How wide is the band gap in Ca2MgSi2O7? It's around 7.0 eV.

CdSiAs2 is characterized by a band gap of 1.55 eV.

CrSi2 is a narrow-gap material. Its band gap is 0.35 eV.

For Cu1.97Zn0.98Ge0.09Si0.93Se4, the band gap is 2.04 eV.